Experimental results

compound	value (measured) [Fe fraction of the metal sites]
FeGe (P213, polycrystal): Approximate Fe fraction x in cubic Mn(1-x)Fe(x)Ge (so 20% Mn) at which the helical period and skyrmion size diverge and the magnetic helicity reverses relative to the crystal's chirality	0.8